Experimental results

[experimental] TbB4 (P4/mbm, at 11 K, by neutron diffraction, on a single crystal): direction of the moments = in the basal plane
[experimental] U3Sb4 (I-43d): direction of the moments = along [100]
[experimental] GePrRu (P4/nmm, of the Pr moments, by neutron diffraction, for Pr): direction of the moments = along c
[experimental] Mn2Au (I4/mmm, at 295 K, by neutron diffraction, on a single crystal): direction of the moments = in the basal plane